Task: give the experimental result for Pr3Co11B4 (P6/mmm).
Answer: saturation moment per atom 0.6428 μB

Task: give the experimental result for Fe2N0.721C0.159 (P-31m, 80 K).
Answer: saturation moment per atom 0.8767 μB